Some typical values of the band gap are 2.3 eV for K4Ce2Ta10O30, 3.0 eV for K2ZnTe2, 2.21 eV for K3Ta2S11, 2.26 eV for K2Cd3Te4, 0 eV for Hg4K, 1.75 eV for Cs1.96K0.04AgBiBr6, 2.43 eV for K2Ag2Sn2S6, 0.15 eV for K0.3MoO3, 0.35 eV for KFeS2 and 2.4 eV for KCuLa2S6.